| formula | unit cell, experimental |
|---|---|
| FeAl2O4 (Fd-3m, powder, cubic normal spinel, 300 K) | a = 8.16 Å |